Lu0.5Dy0.5VO4 is a wide-gap material whose band gap is approximately 3.64 eV. Consider LuFeO3, which has a band gap of 2.06 eV.